The forbidden gap is 2.2 eV for Al0.66In1.34Se3, 2.1 eV for As2Se3, 0.65 eV for In4Se3, 1.88 eV for Pb2P2Se6, 1.73 eV for HfS1.66Se0.34, 0.27 eV for Bi2Se3, 1.26 eV for La2PbSe4, 1.57 eV for Li0.2Na0.8AsSe2, 3.12 eV for NbAgSe2O7 and 1.63 eV for Cu2BaSnSe2S2.